Measured properties

In the laboratory, In (I4/mmm, McMillan) shows an electron–phonon coupling constant of 0.69.
According to lab measurements, PdTe (P63/mmc, polycrystal, McMillan) has an electron–phonon coupling constant of 0.7.
In the laboratory, ZrInPd2 (Fm-3m, polycrystal, McMillan) shows an electron–phonon coupling constant of 0.56.
According to lab measurements, TiV (Im-3m, McMillan) has an electron–phonon coupling constant of 0.763.
In the laboratory, Pb2Pd (I4/mcm, McMillan) shows an electron–phonon coupling constant of 0.67.
According to lab measurements, TlBi2 (P6/mmm, tunnelling) has an electron–phonon coupling constant of 1.63.
According to lab measurements, TaRh2B2 (P31, polycrystal, McMillan) has an electron–phonon coupling constant of 0.624.
In the laboratory, NbAlNi2 (Fm-3m, McMillan) shows an electron–phonon coupling constant of 0.514.